Table 1. Band gap of some solids
Material	E_g (eV)
LaOCuSe	2.8
Ge(SeO3)2	5.27
Pb7Bi4Se13	0.29
Pb2V2Se2O11	2.39